Lead(II) bromide (PbBr2) is known to have a band gap of around 4.23 eV.

The band gap in sodium bromide (NaBr) amounts to around 7.5 eV.

InSb2Se4Br is a semiconductor. Its band gap is 1.35 eV.

Cs2AgTlBr6 has a 0.95 eV band gap.

How wide is the band gap in ditellurium bromide (Te2Br)? It's 0.6 eV.

Eg(indium(I) bromide) = 2.13 eV.

The conduction band of strontium bromoiodide lies approximately 5.7 eV above its valence band.

Cuprous bromide is a semiconductor whose band gap is around 2.99 eV.

Lead bismuth oxybromide (PbBiO2Br) is a semiconductor. Its band gap is 2.47 eV.

Another example is CsSnBr2Cl, with a band gap of 2.1 eV.